For NiZr, the bandgap is zero.

NiF2's bandgap is about 9.0 eV.

NpNiSi2 is metallic, so its bandgap is 0 eV.

For NiS, E_g = 0.15 eV.

NbNi2Al is metallic, so its bandgap is 0 eV.

Ni3Mn is a metal (E_g = 0 eV).